Nb₃Bi is a metal (Eg = 0 eV).

For GaNb₄S₈, the gap is 0.13 eV.

Nb₅Se₄ is a metallic conductor, and has no gap.

NbRu₃ is a metal (Eg = 0 eV).

Eg(LiNb0.75Ta0.25O3) = 4.1 eV.

Sr₂FeNbO₆ is a semiconductor with a gap of around 2.06 eV.

Nb₂O₅ is a wide-gap material. Its gap is about 3.4 eV.

GaNb₄Se₈'s gap is 0.12 eV.

Al₃Nb is metallic, so its gap is 0 eV.

What is the gap of NbPbS₃? It has none, as it is a metal.